Sr2Ni0.4Zn0.6TeO6 has a 3.86 eV band gap. K2BaSnS4 has a 3.09 eV band gap. Ga2SnTa5 is a metallic conductor, and has no band gap. For CaSnO3, the band gap is 4.4 eV. Consider Na2ZnSnS4, which has a band gap of 3.1 eV. Cs2Sb2Sn3S10 is known to have a band gap of 2.34 eV. For Sn0.97Ni0.03O2, $E_g$ = 3.76 eV. K2Au2SnS4 is a semiconductor with a band gap of 2.78 eV. Consider SrCdSnSe4, which has a band gap of 1.54 eV. For AgInSnSe4, the band gap is around 0.94 eV.